Laboratory data

[lab-measured] AlRu (Pm-3m): Fractional decrease of the cubic lattice constant of B2 RuAl per at.% Ni replacing Ru: k in a(x)/a0 = 1 - kx for Ru(50-x)Ni(x)Al50, with x in at.% of all atoms (one Ru in 16 is x = 3.125). Positive means the lattice shrinks. Linear fit to lattice constants measured along the RuAl-NiAl section: value = 0.0006949 per at.% Ni